Laboratory data

[experimental] SmAlO3 (Pnma, orthorhombic perovskite): bulk modulus = 198 GPa
[experimental] Fe2O3 (R-3c, powder): bulk modulus = 231 GPa
[experimental] LiFePO4 (Pnma, powder, olivine): bulk modulus = 91.5 GPa
[experimental] Ca2N (R-3m, powder): bulk modulus = 48.9 GPa
[experimental] KCl (Fm-3m): bulk modulus = 18.2 GPa
[experimental] EuWO4 (I41/a, powder): bulk modulus = 65 GPa
[experimental] HgPSe3 (C2/c, powder): bulk modulus = 29.7 GPa
[experimental] Ir0.70Re0.30 (P63/mmc): bulk modulus = 340 GPa
[experimental] CuGaTe2 (I-42d): bulk modulus = 51.5 GPa
[experimental] NdFeAsO0.88F0.12 (P4/nmm): bulk modulus = 102 GPa
[experimental] Si3N4 (P63): bulk modulus = 259 GPa
[experimental] MgAg (Pm-3m, 250 K): bulk modulus = 66.2 GPa
[experimental] PuTe (Fm-3m): bulk modulus = 34 GPa
[experimental] GaSb (F-43m): bulk modulus = 57 GPa
[experimental] SbPO4 (P21/m, powder, monoclinic layered, 300 K): bulk modulus = 36 GPa
[experimental] PdH (Fm-3m): bulk modulus = 147 GPa